| Crystal | $E_g$ (eV) |
|---|---|
| Sm4Se3O4 | 1.9 |
| FeAsSe | 0.6 |
| molybdenum(IV) selenide (MoSe2) | 1.1 |
| copper aluminium diselenide (CuAlSe2) | 2.67 |
| Pd3Bi2Se2 | 0 |
| Ga0.997B0.003Se | 1.96 |